FeB12H4O24 (P21/c, 296 K) by measurement -> unit cell 10.32 Å³ per atom
TiTl2Ge3O9 (P63/m) by measurement -> unit cell a = 6.99 Å, c = 10.267 Å, 14.48 Å³ per atom
NaIO3 (Pnma) by measurement -> unit cell a = 6.37 Å, b = 8.11 Å, c = 5.74 Å, 14.83 Å³ per atom
VZnH14O8F4 (P-1, 100 K) by measurement -> unit cell 8.72 Å³ per atom
Ba3In2O6 (I4/mmm) by measurement -> unit cell a = 4.187 Å, c = 21.704 Å, 17.29 Å³ per atom
LiTaO3 (R3c) by measurement -> unit cell a = 5.153 Å, c = 13.781 Å, 10.56 Å³ per atom
H3CN2O (C2/c, 295 K) by measurement -> unit cell 7.96 Å³ per atom
CaPH5O6 (Cc, 325 K) by measurement -> unit cell 9.49 Å³ per atom
BN (P63mc, ceramic, wurtzite) by measurement -> unit cell a = 2.549 Å
Ni2P2S6 (C2/m, monoclinic layered) by measurement -> unit cell a = 5.811 Å, b = 10.089 Å, c = 6.628 Å
Ti0.87Hf0.13NiSn (F-43m) by measurement -> unit cell a = 5.955 Å
C9H7IN2O (P-1, 293 K) by measurement -> unit cell 12.28 Å³ per atom
NbB2 (P6/mmm, powder, 300 K) by measurement -> unit cell a = 3.11 Å, c = 3.268 Å
TbZnPO (R-3m) by measurement -> unit cell a = 3.904 Å
CoH9C6S6O3 (P21/c, 296 K) by measurement -> unit cell 14.02 Å³ per atom
Bi2MoO6 (Pca21) by measurement -> unit cell a = 5.482 Å, b = 16.199 Å, c = 5.509 Å, 13.59 Å³ per atom